Laboratory data

Sr2Ta2O7 (Cmcm, polycrystal): Approximate Nb fraction x in Sr2(Ta1-xNbx)2O7 at which the low-temperature structure changes from the doubled-a superlattice of Sr2Ta2O7 (lower x) to the incommensurate modulation of Sr2Nb2O7 (higher x) by measurement -> value 0.5 Nb fraction x of the Ta sites